| Compound | Band gap (eV) |
|---|---|
| Si2Sb2Te5 | 0.62 |
| U3Sb4Co3 | 0 |
| cerium scandate | 2.91 |
| Cu3ScS3 | 1.86 |